Lu0.5Tm0.5VO4 possesses a bandgap of about 3.66 eV.

The bandgap of Hg2Ta2O7 (1.8 eV) is narrower than that of strontium titanium oxide (3.2 eV).

NaAl(MoO4)2 exhibits a bandgap of about 4.5 eV.